Ni21Zr8 has a band gap of 0 eV. It is a metal. What is the band gap of Ga3Zr? It has none, as it is a metal. Zr is metallic, so its band gap is 0 eV. KZrCuSe3 has a 0.9 eV band gap. E_g(BaHf0.176Zr0.824S3) = 1.88 eV. The band gap of ZrB is 0 eV, as it is metallic.